The energy gap is 1.5 eV for CuFeO2, 0 eV for YbFe2Al10, 0.23 eV for AgFeSe2, 0.92 eV for FeTe2, 0.53 eV for TaFeSb and 0.35 eV for KFeS2.